The band gap of ZnGeAs2 is around 1.15 eV.

The band gap in InAs0.76P0.24 amounts to approximately 0.61 eV.

For K2SnAs2S6, the band gap is 1.89 eV.

Cs2SnAs2Se9 ($E_g$ = 1.45 eV) is a semiconductor.

For As0.41P0.59, the band gap is about 0.19 eV.

How wide is the band gap in LiEuAsS3? It's approximately 2.0 eV.

What is the band gap of SrNi5As3? It has none, as it is a metal.

It takes about 0.7 eV to lift an electron across the band gap of InAs0.66P0.34.

CrFeAs is a metal, with no band gap.

KHgAs is known to have a band gap of 0.14 eV.